Experimental results

- ZnTe (F-43m): Zn fraction x of Hg1-xZnxTe (Hg replacing 0.608 of the Zn in ZnTe) at which the band gap's temperature coefficient dEg/dT passes through zero, being negative in Zn-richer and positive in Hg-richer crystals; at this composition it is zero only at higher temperatures and slightly positive below 60 K: value (experimental) 0.392 Zn mole fraction x in Hg1-xZnxTe